Measured properties

When NiH2SO5 (C2/c, 113 K) is measured, the unit cell is 9.49 Å³ per atom.
Researchers measured ZnO (P63mc, ceramic, wurtzite) and found that its unit cell is a = 3.246 Å, c = 5.194 Å.
Researchers measured EuB3O6 (C2/c, 293 K) and found that its unit cell is 9.87 Å³ per atom.
When H7SIO10 (P-1) is measured, the unit cell is 10.36 Å³ per atom.
When Zr5Sn4 (P63/mcm, powder, hexagonal filled Mn5Si3 type (Ti5Si4 type in paper)) is measured, the unit cell is c = 5.933 Å.
When KNa2 (P63/mmc) is measured, the unit cell is a = 7.49 Å, c = 12.29 Å, 49.76 Å³ per atom.
Researchers measured Mn2BO4 (P21/c, monoclinic warwickite, P21/n setting, 296 K) and found that its unit cell is a = 9.293 Å, b = 9.541 Å, c = 3.248 Å.
Researchers measured Ge0.273Sn0.641Mn0.086Te (Fm-3m, cubic rock salt, 300 K) and found that its unit cell is a = 6.192 Å.
When Sr2CaWO6 (P21/c, 293 K) is measured, the unit cell is 13.84 Å³ per atom.
Researchers measured ZnPbF6 (R-3) and found that its unit cell is a = 5.21 Å, c = 14.15 Å.
When Pr3ONSe2 (C2/m) is measured, the unit cell is a = 24.627 Å, b = 4.037 Å, c = 9.473 Å.
Researchers measured Tl4CdI6 (P4/mnc, 293 K) and found that its unit cell is a = 9.229 Å, c = 9.605 Å, 37.19 Å³ per atom.
When AlFeO3 (Pna21, 298 K) is measured, the unit cell is a = 4.984 Å, b = 8.554 Å, c = 9.241 Å, 9.85 Å³ per atom.
When Nb3Rh0.70Ir0.30 (Pm-3n) is measured, the unit cell is a = 5.134 Å.
Researchers measured KC6O3NH6SCl2 (P21/c, 293 K) and found that its unit cell is 13.06 Å³ per atom.
Researchers measured Y2Si3N4O3 (P-421m, powder) and found that its unit cell is a = 7.599 Å, c = 4.911 Å.
Researchers measured Ho4Sb3 (I-43d) and found that its unit cell is a = 9.072 Å, 26.67 Å³ per atom.
When Si3N4 (Fd-3m, powder, cubic spinel (c-Si3N4), 0 K) is measured, the unit cell is a = 7.732 Å.
When HfMo2 (Fd-3m) is measured, the unit cell is a = 7.555 Å, 17.97 Å³ per atom.
When Mn3AuN (Pm-3m, 295 K) is measured, the unit cell is a = 4.024 Å.
Researchers measured Co3O4 (Fd-3m, 296 K) and found that its unit cell is a = 8.084 Å, 9.43 Å³ per atom.
When GaN (P63mc, wurtzite) is measured, the unit cell is a = 3.189 Å, c = 5.186 Å.
When Ba2ScCoO5 (Pm-3m) is measured, the unit cell is a = 4.14 Å.
When BaRh2Ge4S6 (Pbca, layered pyrite-type orthorhombic Pbca) is measured, the unit cell is a = 5.951 Å, b = 5.894 Å, c = 29.201 Å.